Laboratory data

[experimental] TmMgGa (P-62m): unit cell = a = 7.185 Å, c = 4.379 Å
[experimental] Sc0.4Al0.6N (P63mc, 28 nm): unit cell = c = 4.89 Å
[experimental] C10H9ClN2O (P-1, 294 K): unit cell = 10.47 Å³ per atom
[experimental] La0.2Nd0.2Sm0.2Gd0.2Yb0.2B6 (Pm-3m, cubic CaB6-type): unit cell = a = 4.135 Å
[experimental] Ti3Bi4O12 (Fmmm): unit cell = a = 5.41 Å, b = 5.448 Å, c = 32.84 Å, 12.74 Å³ per atom
[experimental] TbC3O5N9H2 (Fmm2, 296 K): unit cell = a = 6.689 Å, b = 11.293 Å, c = 14.243 Å, 13.45 Å³ per atom
[experimental] LaGaO3 (Pnma, polycrystal, 95% dense): unit cell = c = 5.522 Å
[experimental] UTeAs (I4/mmm): unit cell = a = 4.148 Å, c = 17.256 Å, 24.74 Å³ per atom